ZnGeN2 (P63mc, at 632.8 nm) by measurement -> refractive index 2.4
MnCl2(H2O)2 (C2/m, at 589 nm, least principal value) by measurement -> refractive index 1.6
K3FeC6N6 (P21/c, powder, at 589 nm, greatest principal value) by measurement -> refractive index 1.6
Mg2SiO4 (Pnma, at 589 nm, middle principal value) by measurement -> refractive index 1.7
SiO2 (P41212, powder, at 589 nm, in the basal plane) by measurement -> refractive index 1.5
Al0.363Ga0.637N (P63mc, at 750 nm, along c) by measurement -> refractive index 2.3
K2Mn2S3O12 (P213, at 589 nm) by measurement -> refractive index 1.6
ZrSiO4 (I41/amd, powder, at 589 nm, along c) by measurement -> refractive index 2
KBSi2O6 (P212121, at 589 nm, greatest principal value) by measurement -> refractive index 1.6
TeO2 (Pbca, at 671 nm, middle principal value) by measurement -> refractive index 2.2
CsGaTiO4 (Pbcm, at 589 nm, greatest principal value) by measurement -> refractive index 1.8
Pb0.589Cd0.292Sr0.119F2 (Fm-3m, at 632.8 nm, 293 K) by measurement -> refractive index 1.7